## Rh2S3 (Pbcn, 298 K)
Experimental results
formation enthalpy: -260 kJ/mol

## Ag3AsO4 (P-43n, powder, 298 K)
Experimental results
formation enthalpy: -634 kJ/mol

## HfSiO4 (I41/amd, powder, 298 K)
Experimental results
formation enthalpy: -2050 kJ/mol

## Ba2TiO4 (P21/c)
Experimental results
formation enthalpy: -2243 kJ/mol

## LiClO4 (Pnma, powder, 298.15 K)
Experimental results
formation enthalpy: -380.3 kJ/mol

## Ni7Zr2 (C2/m, 298 K)
Experimental results
formation enthalpy: -365.4 kJ/mol

## PtPb (P63/mmc, give or take 0.034, by direct synthesis calorimetry)
Experimental results
formation enthalpy: -69 kJ/mol

## FeSiO3 (Pbca, 298.15 K)
Experimental results
formation enthalpy: -1195 kJ/mol

## GeBi4Te7 (P-3m1)
Experimental results
formation enthalpy: -191 kJ/mol

## TlCu3S2 (C2/m, 298 K)
Experimental results
formation enthalpy: -159 kJ/mol

## NaAlO2 (Pna21, 298 K)
Experimental results
formation enthalpy: -1130 kJ/mol

## Na3As (P63cm, powder)
Experimental results
formation enthalpy: -200 kJ/mol

## MgSb2H24O18 (P3, powder, brandholzite (trigonal), 298.15 K)
Experimental results
formation enthalpy: -5250 kJ/mol

## Ag7AsS6 (P213, powder, 298 K)
Experimental results
formation enthalpy: -201.9 kJ/mol

## Mg0.66667Fe0.33333H2 (Fm-3m)
Experimental results
formation enthalpy: -77.4 kJ/mol

## LuNi (Pnma, give or take 0.023, by high-temperature direct synthesis calorimetry)
Experimental results
formation enthalpy: -95 kJ/mol

## PrNi (Cmcm, powder)
Experimental results
formation enthalpy: -56.19 kJ/mol

## FeH8SO8 (P21/c, at 298 K)
Experimental results
formation enthalpy: -2129 kJ/mol

## LiOH (P4/nmm, powder, 298.15 K)
Experimental results
formation enthalpy: -487.4 kJ/mol

## Zn2TiO4 (Fd-3m, 298 K)
Experimental results
formation enthalpy: -1650 kJ/mol

## CuBr (F-43m, at 298 K, by solution calorimetry)
Experimental results
formation enthalpy: -106 kJ/mol

## NaClO4 (Cmcm, 298.15 K)
Experimental results
formation enthalpy: -383.3 kJ/mol

## LuCl3 (C2/m, 298 K)
Experimental results
formation enthalpy: -981.1 kJ/mol

## Mg(AlH4)2 (P-3m1, at 298.15 K)
Experimental results
formation enthalpy: -70.6 kJ/mol